Values from experiment

[experimental] BiPO4 (P21/c, powder, monazite-type monoclinic (phase II), 300 K): bulk modulus = 101 GPa
[experimental] YVO4 (I41/amd, powder): bulk modulus = 130 GPa
[experimental] Co3V2O8 (Cmce, powder): bulk modulus = 122 GPa
[experimental] Gd3Ga5O12 (Ia-3d): bulk modulus = 169 GPa
[experimental] V3Si (Pm-3n, 300 K): bulk modulus = 176 GPa
[experimental] CeCoIn5 (P4/mmm): bulk modulus = 72.8 GPa
[experimental] Zn(CN)2 (Pn-3m, powder, cubic, 300 K): bulk modulus = 25 GPa
[experimental] CaMoO4 (I41/a): bulk modulus = 82 GPa
[experimental] Pd3Fe (Pm-3m, powder, atomically ordered cubic (Cu3Au type)): bulk modulus = 183 GPa
[experimental] Ru (P63/mmc): bulk modulus = 321 GPa
[experimental] SrTiO3 (Pm-3m): bulk modulus = 168.6 GPa
[experimental] CaGeO3 (Pnma): bulk modulus = 194.6 GPa
[experimental] Zr(WO4)2 (P213, 0 K): bulk modulus = 104.3 GPa
[experimental] CaTe (Fm-3m, powder): bulk modulus = 42 GPa
[experimental] Ni (Fm-3m): bulk modulus = 186 GPa
[experimental] Co2Te3O8 (C2/c, powder): bulk modulus = 40 GPa
[experimental] RbCl (Fm-3m, 4.2 K): bulk modulus = 18.7 GPa
[experimental] Cu3Sn (Cmcm, by the pulse-echo method): bulk modulus = 113.8 GPa
[experimental] InN (P63mc, powder): bulk modulus = 125.5 GPa
[experimental] Hf (P63/mmc, hcp (alpha), 300 K): bulk modulus = 116.7 GPa
[experimental] Al2SiO5 (Pnnm): bulk modulus = 151 GPa
[experimental] SrCO3 (Pnma): bulk modulus = 64 GPa
[experimental] CeIrIn5 (P4/mmm, powder, tetragonal HoCoGa5 type, 295 K): bulk modulus = 87.6 GPa
[experimental] U3Si (I4/mcm): bulk modulus = 101.8 GPa
[experimental] GdBO3 (C2/c, nanostructure, monoclinic pseudo-vaterite, 300 K): bulk modulus = 170 GPa
[experimental] MgSiO3 (Pnma, orthorhombic distorted perovskite, 300 K): bulk modulus = 251 GPa
[experimental] KN3 (I4/mcm, powder): bulk modulus = 18.6 GPa
[experimental] BaFe2As2 (Fmmm, powder, orthorhombic, 33 K): bulk modulus = 82.9 GPa
[experimental] RbReO4 (I41/a, powder): bulk modulus = 19.5 GPa
[experimental] CoAs (Pnma, MnP-type orthorhombic): bulk modulus = 123 GPa
[experimental] Ta0.05W0.95B (Cmcm): bulk modulus = 341 GPa
[experimental] B4C (R-3m, ceramic, rhombohedral boron carbide, 300 K): bulk modulus = 233.3 GPa